Laboratory data

BN (P-6m2, nanostructure, 28 layers): Shift of the in-plane E2g Raman mode (fitted as one peak) of a 28-layer h-BN sheet per 1% of in-plane uniaxial tensile strain applied to its substrate; negative means softening under tension. Largest rate among the flakes studied; strain axis not indexed to the lattice by measurement -> value -11.9 cm-1 per % strain
WS2 (P63/mmc, film, 3 layers): Shift of the out-of-plane A1 Raman mode (near 417 cm-1) of trilayer WS2 per 1% of biaxial in-plane tensile strain, from a linear fit up to 1.3% (±0.08; negative means the mode softens under tension) by measurement -> value -2.3 cm-1 per % strain
InSe (P-6m2, film, 20 nm): Shift of the E''(2) Raman mode near 176 cm-1 per 1% of biaxial tensile strain in the (0001) plane, over 0 to 0.48% (negative means softening) by measurement -> value -4.84 cm-1 per % strain
Se (P3121, nanostructure): Increase (blue shift) of the E2 chain-stretching Raman mode (233 cm-1) of trigonal Se per 1% of uniaxial, not biaxial, compressive strain along the c axis (the chains), for compression up to about 0.9%; a positive value means the frequency rises under compression by measurement -> value 1.15 cm-1 per % strain
BN (P-6m2, nanostructure, 26 layers): Shift of the in-plane E2g Raman mode (fitted as one peak) of an 8.8 nm h-BN sheet (about 26 layers) per 1% of in-plane uniaxial tensile strain applied to its substrate, linear up to about 0.2%; negative means softening under tension. Strain axis not indexed to the lattice by measurement -> value -9.4 cm-1 per % strain
As (Cmce, film, 15.8 nm): Slope of the in-plane Ag2 Raman mode (about 254 cm-1) of black arsenic with uniaxial strain along the armchair direction ([001] in Cmce), fitted on the compressive side, 0 to -0.31%. Positive strain is tensile, so the mode softens on compression by measurement -> value 0.58 cm-1 per % strain